CaB₆
Gap: 1.0 eV

CaLa₂S₄
Gap: 2.7 eV

Ca₂NiOsO₆
Gap: 0.33 eV

Ca₂CdTeO₆
Gap: 3.9 eV

Ca₂Pb
Gap: 0.46 eV

Ca₅Bi₂(NH)₂
Gap: 0.94 eV

Ca₃N₂
Gap: 1.55 eV

CaSnO₃
Gap: 4.4 eV

Ca₃Rh₄Sn₁₃
Gap: 0 eV

CaAlSi
Gap: 0 eV